composition, source, ionisation energy [eV]
"CsK2Sb (Fm-3m, film)", experimental, 1.9
"Si (Fd-3m, surface, (001) face, diamond)", experimental, 5.3
"InSb (F-43m, surface, (111) face, zincblende, 300 K)", experimental, 4.8
"C22H14 (P-1, film, 3.2 nm, (001) face, 295 K)", experimental, 4.9